Consider palladium sulfide, which has a bandgap of 1.6 eV.

PdSbTe is metallic, so its bandgap is 0 eV.

LaPd3 is metallic, so its bandgap is 0 eV.

Pd3B is a metallic conductor, and has no bandgap.

For potassium tetrabromopalladate (K2PdBr4), E_g = 1.82 eV.

For Pd16S7, the bandgap is zero.

Consider PdPAs, which has a bandgap of 0.45 eV.

For Nb2PdSe5, the bandgap is zero.

With a bandgap of 1.97 eV, BaPd(IO3)4 is a semiconductor.

Pd2ZrIn is a metal (E_g = 0 eV).